Table 1. Bandgap of some solids
Material	$E_g$ (eV)
lithium aluminum nitride	4.4
americium (Am)	0
argon	14.2
SrPt2As2	0
zinc silicon diarsenide	1.7
SrFe4As12	0
Ba2As2Se5	1.45
GaAs0.4P0.6	2.1
YbNi4As2	0
NaAsS2	2.23